NaOsO₃ is a narrow-gap material. Its energy gap is around 0.1 eV. With an energy gap of about 2.7 eV, Na₆Pb₃(PS₄)₄ is a semiconductor. NaV₂O₅ is a semiconductor. Its energy gap is 0.9 eV. The energy gap in Cu₃NaSn₂O₆ amounts to about 2.2 eV.